Reported measurements

compound & method & value [at.% Cu] \\
\hline
In3Pd2 (P-3m1, polycrystal, 773 K): Maximum solid solubility of Cu in In3Pd2 at 500 °C, about 5 % of all atoms, in equilibrium with Pd-bearing η'-Cu2In and InPd (the saturated phase has about 56 at.% In and 39 at.% Pd) & experiment & 5 \\